In0.93Ga0.07As
Gap: 0.48 eV

Cu0.8Ag0.2In5S8
Gap: 1.34 eV

CuInS0.4Se1.6
Gap: 0.99 eV

CePtIn
Gap: 0 eV